lanthanum tungsten nitride (LaWN3)
Band gap: 1.2 eV

LaPt4Ge12
Band gap: 0 eV

LaBS3
Band gap: 3.18 eV

lanthanum molybdenum sulfide (LaMo6S8)
Band gap: 0 eV